K₂SnAs₂S₆'s bandgap is approximately 1.89 eV.

The bandgap in SnI₂(O₃F)₂ amounts to 4.08 eV.

K₂HgSnSe₄ is known to have a bandgap of 2.01 eV.

ZrNiSn has a 0.46 eV bandgap.

Cs2SnCl2.57Br3.43 exhibits a bandgap of about 3.51 eV.

The conduction band of SnS0.1Se0.9 lies approximately 0.86 eV above its valence band.